Table 1. Band gap of some solids
Material	Eg (eV)
CsTl0.84Cl3	2.5
TlDyP2Se6	2.03